Reported measurements

compound	unit cell (experimental)
ErSeO3F (P21/c)	a = 6.555 Å, b = 6.874 Å, c = 7.152 Å
CdCrF6 (R-3)	a = 5.14 Å, c = 14.075 Å
C9H11NO3 (C2, 120 K)	9.40 Å³ per atom
Li2RuO3 (P21/m, powder, 300 K)	a = 4.921 Å, b = 8.783 Å